| Crystal | E_g (eV) |
|---|---|
| Y2S3 | 2.58 |
| YRuO3 | 0.07 |
| BaY2NiO5 | 2.3 |
| Y2Ni7 | 0 |
| YCuOSe | 2.58 |
| Y2C2Cl2 | 0 |